SrPt2 is a metal ($E_g$ = 0 eV).

The accepted value for the forbidden gap of Sr2SnO4 is 4.6 eV.

Take the forbidden gap of Sr2ScO3CuSe to be 2.95 eV.

The forbidden gap in Ba0.75Sr1.25ZnWO6 amounts to 3.58 eV.